Al₂Ag₂Bi₂S₃Cl₈ is characterized by a bandgap of 2.2 eV.

Cs2SnCl5.11Br0.89 possesses a bandgap of 4.42 eV.